CsPbBr2.1Cl0.9
Forbidden gap: 2.47 eV

CeClO
Forbidden gap: 3.05 eV

cesium nickel trichloride (CsNiCl3)
Forbidden gap: 3.51 eV

CsBa2SnS4Cl
Forbidden gap: 2.6 eV

niobium pentachloride (NbCl5)
Forbidden gap: 2.7 eV

Cs3Sb0.96Bi1.04Cl9
Forbidden gap: 2.83 eV